Experimental results

composition, source, value [GPa]
"Zn4Si2H4O10 (Imm2, orthorhombic hemimorphite): hemimorphite to high-pressure phase", lab-measured, 2.5
"ReO3 (Pm-3m, powder): Upper pressure limit of the tilted cubic Im-3 structure that Pm-3m ReO3 adopts when compressed beyond 0.5 GPa", lab-measured, 13.2
GaN (P63mc): Pressure at which wurtzite GaN transforms to the rock-salt phase on compression (approximate), lab-measured, 45.6
"BaMoO4 (I41/a, powder): Hydrostatic pressure at which scheelite BaMoO4 transforms to its first high-pressure phase on compression; reversible with no observable hysteresis", lab-measured, 5.8